Values from experiment

| composition | formation enthalpy [kJ/mol], measured |
|---|---|
| In0.1Pb0.9 (Fm-3m, 315 K) | 0.4184 |
| In2S3 (I41/amd, 298 K) | -360 |
| NaNO2 (Imm2, 298 K) | -359 |